Band gap
- BaPt4Ge12: 0 eV
- K2BaP2S6: 4.1 eV
- Ba2SnSe3F2: 2.49 eV
- BaIn2Se4: 2.62 eV
- Ba4Hf1.056Zr2.944S12: 1.88 eV
- BaHf0.54Zr0.46S3: 1.94 eV